The band gap of FeTe₂ is 0.92 eV. BaBiTe₃ is characterized by a band gap of 0.26 eV. La₂Te₃ is characterized by a band gap of around 1.4 eV. Consider Zn₃Ga₂Te₆, which has a band gap of 1.53 eV.